Reported measurements

formula, source, Eu2+ Stokes shift [eV]
CaMg(SiO3)2 (C2/c), measured, 0.2
BaBPO5 (P3121), measured, 0.16